Ag2Nb4O11 is a wide-gap material with a bandgap of about 3.1 eV. What is the bandgap of Al0.2Ga1.8O3? It is about 4.79 eV. For Y2O2Bi, the bandgap is zero. The bandgap of Nb3O7F is around 3.39 eV. KSc(SeO3)2 is an insulator with a bandgap of approximately 5.4 eV. For Ti0.993V0.007O2, the bandgap is around 3.18 eV.